The energy gap of thallium indium ditelluride (TlInTe2) is around 0.86 eV. Li2SnTeO6 exhibits an energy gap of 4.0 eV. Zn0.88Mn0.12Te ($E_g$ = 2.32 eV) is a semiconductor. Consider Se0.5Te0.5, which has an energy gap of 0.75 eV.